Bandgap
- YVO₄: 3.7 eV
- KY(WO₄)₂: 4.3 eV
- YRuO₃: 0.07 eV
- YS: 0 eV